Bi3SbO7's band gap is approximately 2.71 eV.

For dicesium oxide (Cs2O), the band gap is 2.0 eV.